Gap
- KP15: 1.8 eV
- LiMgP: 2.43 eV
- NaTePO5: 3.83 eV
- Mo8P5: 0 eV